Trimagnesium diphosphide's gap is approximately 1.6 eV.

It takes 2.08 eV to lift an electron across the gap of CsPbPSe₄.

For In3As1.989P1.011, the gap is approximately 0.7 eV.

It takes around 1.3 eV to lift an electron across the gap of FePSe₃.